The valence and conduction bands of KHfCuS₃ are separated by 1.7 eV. The band gap of Hf₃Ge is 0 eV, as it is metallic.